Zr₅Sb₃ is a metallic conductor, and has no gap.

The gap is 2.8 eV in LaZrO₂N, against 0.78 eV in SnZr0.58Ti0.42Se3.

The gap of NaZrCuSe₃ (1.0 eV) is narrower than that of Rb₂ZrCl₄Br₂ (3.78 eV).

Zr₂Co is a metal ($E_g$ = 0 eV).

Ti0.75Zr0.25 is a metal ($E_g$ = 0 eV).

ZrIr₂ is a metal ($E_g$ = 0 eV).